{"formula": "CsTl0.84Cl3 (Fm-3m, optical transmission)", "source": "experimental", "optical gap [eV]": 2.5}
{"formula": "CuGa0.75Cr0.25O2 (R-3m, film, transmittance, 300 K)", "source": "experimental", "optical gap [eV]": 3.31}
{"formula": "In1.99Hf0.01O3 (Ia-3, film, optical transmission)", "source": "experimental", "optical gap [eV]": 3.78}
{"formula": "Mn2V2O7 (C2/m, at an unstated temperature, by UV-vis spectroscopy, on a film)", "source": "experimental", "optical gap [eV]": 1.72}
{"formula": "Cs2SnCl6 (Fm-3m, powder, UV-vis absorption edge)", "source": "experimental", "optical gap [eV]": 4.39}
{"formula": "CaZnSO (P63mc, the peak of the host exciton's band, not its onset, at 10 K, by luminescence excitation spectroscopy, on a powder)", "source": "experimental", "optical gap [eV]": 4.5}
{"formula": "BN (P-6m2, film, UV-vis absorption edge)", "source": "experimental", "optical gap [eV]": 5.88}
{"formula": "BaFe2(PO4)2 (R-3, optical spectroscopy)", "source": "experimental", "optical gap [eV]": 1.5}
{"formula": "WSe2 (P63/mmc, monolayer, micro-photoluminescence, 10 K)", "source": "experimental", "optical gap [eV]": 1.75}
{"formula": "SnO1.946Cl0.054 (P42/mnm, film, UV-vis)", "source": "experimental", "optical gap [eV]": 3.82}
{"formula": "Mg(SbO3)2 (P42/mnm, the middle of three measurements from 3.86 to 4.3 eV, at an unstated temperature)", "source": "experimental", "optical gap [eV]": 4.05}
{"formula": "C14H14N2O2 (Pna21, powder, diffuse reflectance)", "source": "experimental", "optical gap [eV]": 2.5}
{"formula": "CsSbS6 (P21/c, at an unstated temperature)", "source": "experimental", "optical gap [eV]": 2.25}
{"formula": "CsCdCl3 (P63/mmc, nanostructure, hexagonal perovskite, diffuse reflectance UV-vis)", "source": "experimental", "optical gap [eV]": 5.13}
{"formula": "C5H6ClN3O2 (P21, UV-Vis transmission cutoff)", "source": "experimental", "optical gap [eV]": 2.87}
{"formula": "Cu1.92O0.96N0.12 (Pn-3m, film, Tauc plot (direct allowed))", "source": "experimental", "optical gap [eV]": 2.5}
{"formula": "C16H22Cl6F2N2Sn (P-1)", "source": "experimental", "optical gap [eV]": 4.24}
{"formula": "Hg3AsSe4I (P63mc, taken as an indirect gap, at an unstated temperature, from a Tauc plot of absorption, on a single crystal)", "source": "experimental", "optical gap [eV]": 2.13}
{"formula": "WS2 (P63/mmc, film, 1 layer, A exciton in transmission, 0 K)", "source": "experimental", "optical gap [eV]": 2.09}
{"formula": "Hg3AsSe4Br (P63mc, taken as an indirect gap, at an unstated temperature, from a Tauc plot of absorption, on a single crystal)", "source": "experimental", "optical gap [eV]": 2.1}
{"formula": "WSe2 (P63/mmc, film, 1 layer, optical absorption edge)", "source": "experimental", "optical gap [eV]": 1.61}
{"formula": "Zn0.92Ga0.08O (P63mc, film, Tauc plot)", "source": "experimental", "optical gap [eV]": 3.55}
{"formula": "Te2Mo (P63/mmc, nanostructure, 1 layer, absorption spectrum)", "source": "experimental", "optical gap [eV]": 1.1}
{"formula": "CrCl3 (C2/m, monoclinic layered, optical transmission)", "source": "experimental", "optical gap [eV]": 3.1}